Some typical values of the gap are 5.4 eV for thulium(III) oxide, 0 eV for thulium nickel borocarbide, 0 eV for B4Rh4Tm, 0.09 eV for TmSbPd, 2.43 eV for thulium sesquisulfide, 4.1 eV for Tm(IO3)3, 0 eV for UMn2, 0 eV for UCu2Si2, 0 eV for UPd2Si2 and 0 eV for URhIn5.